CeCrGe3 is a metallic conductor, and has no band gap.

CeBe13 is a metal, with no band gap.

Ce3Pt3Sb4 exhibits a band gap of approximately 0.08 eV.

The band gap of cerium fluorosulfide is about 2.08 eV.

CeIr3 is a metal, with no band gap.

Ce2Sn5 is a metallic conductor, and has no band gap.

The band gap of CeAlPd is 0 eV, as it is metallic.

What is the band gap of CeNiAsO? It has none, as it is a metal.

The band gap of CePt4Ge12 is 0 eV, as it is metallic.

Cerium metal is metallic, so its band gap is 0 eV.